Table 8. Band gap of some solids
Material	E_g (eV)
Ca5C60	0
Nb6C5	0
EuC4O4	2.64
C2H8CdI2N4S2	3.83
Mn3SnC	0
C30H38N2O2S2	2.52
Ti2InC	0
GdRh3C	0
RbC8	0
Cr3C2	0